| compound | unit cell, measured |
|---|---|
| Tm2Ge2O7 (P41212) | c = 12.293 Å |
| AgYSiS4 (P21/c, 298 K) | a = 8.944 Å |
| AlHO2 (Pmn21, 295 K) | b = 4.227 Å |
| Ir0.78Mo0.22 (Fm-3m) | a = 3.856 Å |